| Material | E_g (eV) |
|---|---|
| K₃Sb (α) | 1.1 |
| K₂V₃O₈ | 0.5 |